Table 6. Gap of some solids
Material	E_g (eV)
Ag₂BiO₃	1.25
Ba₃In₂O₆	2.8